Table 1. Band gap of some solids
Material	E_g (eV)
Cs₃Bi₂I₆Br₃	2.05
bismuth monoiodide (BiI)	0.14
BiOBr0.625I0.375	1.84
thallium lead triiodide	2.3
Bi₂ClIO₂	1.86
Cs₂TiI₂Br₄	1.38
SnSe0.67S0.3I0.03	0.97
zinc(II) iodide (ZnI₂)	4.75
antimony sulfoiodide	1.84
lutetium(III) iodide (LuI₃)	4.2